For Rb7Sb3Cl16, $E_g$ = 3.27 eV. $E_g$(rubidium metavanadate (RbVO3)) = 3.1 eV. RbSb exhibits a band gap of about 0.88 eV. How wide is the band gap in Rb2Au2Cd2S4? It's about 2.81 eV. Rubidium molybdenyl iodate (RbMoO3(IO3)) is a wide-gap material. Its band gap is around 3.1 eV. The conduction band of RbZn2BBr2O3 lies about 5.79 eV above its valence band. RbPb2Br4I is known to have a band gap of 2.94 eV. The band gap in RbAgSe4 amounts to approximately 1.58 eV. Rubidium antimonide (Rb3Sb) has a band gap of 1.0 eV. $E_g$(RbH3(SeO3)2) = 4.84 eV.